Laboratory data

Ir (Fm-3m): Surface energy of bulk iridium (thick limit): energy cost per unit area of free surface, positive means the surface costs energy; an experimental estimate that is not specific to the (001) face by measurement -> value 3 J/m2
Ir (Fm-3m): Surface energy of bulk iridium (thick limit): energy cost per unit area of free surface, positive means the surface costs energy; an experimental estimate that is not specific to the (001) face by measurement -> value 3.05 J/m2
TiO2 (P42/mnm, nanostructure): Surface enthalpy of rutile TiO2: excess enthalpy over the bulk per unit area (positive means the surface costs energy), averaged over the faces exposed by nanorods rather than for one face, with bound water accounted for; uncertainty 0.07 J/m2 by measurement -> value 2.22 J/m2